What is the energy gap of Zr2SeC? It has none, as it is a metal. E_g(lithium selenogallate (LiGaSe2)) = 3.57 eV. Consider Se (hexagonal), which has an energy gap of 1.8 eV. SrGeOSe2 is a wide-gap material whose energy gap is around 3.16 eV.